Measured properties

compound, source, value [Å per unit La fraction x]
"CaF2 (Fm-3m): Initial slope da/dx of the cubic lattice constant with La fraction x in fluorite Ca1-xLaxF2+x (La on Ca sites, charge balanced by interstitial F); positive means expansion. It is the linear term of the fit to X-ray data, a = 5.46295 + 0.597x + 0.134x^2 Å", measured, 0.597